- NaCl (Fm-3m, for a sodium vacancy, from 703 to 763 K, from the ionic conductivity, on a single crystal, for Na): migration barrier (experimental) 0.73 eV
- LiAlO2 (P41212, roughly, of diffusion, which may include making the defects, by NMR and conductivity measurements, on a single crystal, for Li): migration barrier (experimental) 1.1 eV